Consider Li₃Ge₃Se₆, which has a band gap of 2.08 eV. For Ge₁₀Ir₄Y₅, the band gap is zero. BaGa₂GeS₆ exhibits a band gap of 3.26 eV. CoGe is a metal (Eg = 0 eV). The accepted value for the band gap of CdGeAs₂ is approximately 0.53 eV. GeO₂ (rutile) is a wide-gap material whose band gap is 4.68 eV. Consider Ag₂GeO₃, which has a band gap of 1.8 eV. The band gap is 3.63 eV in SrZnGeS₄, against 2.24 eV in Sr₂FeGe₂S₆O. Consider Na₂ZnGe₂Se₆, which has a band gap of about 2.36 eV.